For Sr₂FeMoO₆, the energy gap is zero. What is the energy gap of Mo₅SiB₂? It has none, as it is a metal. MoAs₂ is a metal, with no energy gap. How wide is the energy gap in Gd₂MoO₆? It's 3.28 eV.